| Crystal | Gap (eV) |
|---|---|
| CeCo₉Si₄ | 0 |
| CeRh₃C | 0 |